| Compound | Bandgap (eV) |
|---|---|
| thorium monosulphide (ThS) | 0 |
| neodymium monosulfide (NdS) | 0 |
| LaGaS2O | 3.0 |
| Ba2As1.25Sb0.75S5 | 1.82 |